Forbidden gap
- OsZrP: 0 eV
- BaZrS3: 1.81 eV
- Zr3Ir: 0 eV
- Fe0.17ZrSe2: 0.43 eV
- NiZr: 0 eV
- Zr4Pd2O: 0 eV
- ZrSSe: 1.46 eV
- ZrRuAs: 0 eV
- ZrSe3: 1.1 eV
- SnZrSe3: 1.07 eV